What is the bandgap of ScMo6S8? It has none, as it is a metal. $E_g$(Na2ZnGe2S6) = 3.25 eV. It takes 1.2 eV to lift an electron across the bandgap of Tl2S. Cu2CdGeS3.2Se0.8 has a bandgap of 1.88 eV. Cu2ZnSn0.5Ge0.5S4 is characterized by a bandgap of about 1.94 eV. The valence and conduction bands of Na2Ga2SnS6 are separated by around 2.29 eV. Li2NiSn3S8 is a semiconductor whose bandgap is 1.35 eV. Another example is Li2ZnGeS4, with a bandgap of 4.07 eV. The bandgap of TiS3 is 1.07 eV. GeS0.46Se0.54 is a semiconductor whose bandgap is around 1.36 eV.